The conduction band of Hg0.8Cd0.2Te lies around 0.17 eV above its valence band. CdO exhibits a band gap of around 0.84 eV. How wide is the band gap in CdAs₂? It's about 1.0 eV. Consider CdLa₂S₄, which has a band gap of 2.6 eV. Ag₂CdSiS₄ has a 2.56 eV band gap. CsCdInTe₃ ($E_g$ = 1.78 eV) is a semiconductor.